Iron monostannide has no forbidden gap: it is a metal.

Cs2Sb2Sn3S10 exhibits a forbidden gap of 2.34 eV.

In4SnSe4 possesses a forbidden gap of 1.6 eV.

For LiSn, the forbidden gap is zero.

The forbidden gap in Sn0.97Ni0.03O2 amounts to about 3.76 eV.

The valence and conduction bands of K2Hg3Sn2S8 are separated by about 2.4 eV.